Some typical values of the gap are 0 eV for Ba3Ir4Ge16, 0 eV for SrIr2, 2.4 eV for TiIrSb and 0 eV for La3Ir4Sn13.